Band gap
- scandium diboride (ScB₂): 0 eV
- Ba3Sc1.5In0.5O5Cu2S2: 2.8 eV